formula & method & value [GPa] \\
\hline
BaSi2 (P4332): Upper pressure limit of the cubic SrSi2-type phase of BaSi2 in high-pressure, high-temperature experiments (cubic field from about 550 to 850-900 degC); above this pressure the trigonal EuGe2-type phase is found instead & experiment & 6 \\
ZrSiO4 (I41/amd, 296 K): Linear modulus of the a axis under hydrostatic pressure, -a dP/da at zero pressure, from a third-order Birch-Murnaghan fit up to 8.47 GPa at room temperature (positive: a shrinks) & experiment & 572.2 \\